The bandgap is 2.41 eV for Li2PbGeS4, 2.41 eV for Cu0.59Ga0.575Ge0.42S2, 0 eV for uranium digermanide, 0.71 eV for Si0.068Ge0.916Sn0.016, 0.28 eV for Pb0.94Ge0.06Se, 2.7 eV for SrGeO3 (Pm-3m), 0.9 eV for germanium monophosphide, 1.59 eV for copper germanium sulphide, 0.7 eV for Si0.046Ge0.945Sn0.009 and 0 eV for zirconium monogermanide.